SrBi2O6 is known to have a gap of 1.93 eV. For SrP2, the gap is 1.3 eV. SrPb3 has a gap of 0 eV. It is a metal. It takes 3.6 eV to lift an electron across the gap of SrTi(PO4)2.